Table 1. Bandgap of some solids
Material	$E_g$ (eV)
In2FeS4	1.38
Fe3Si	0
Mn2Ga2S5	1.58
Ga0.51In0.49P	1.9
Y3GaO6	5.49
V3Ga	0
CuGa0.75In0.25Se2	1.46
GaInP2	1.9
ScGa3	0
Ga4Fe3	0